Some typical values of the forbidden gap are 0.53 eV for TaFeSb, 0.53 eV for copper iron disulfide (CuFeS₂), 1.36 eV for iron thiogermanate and 0.42 eV for TlFeTe₂.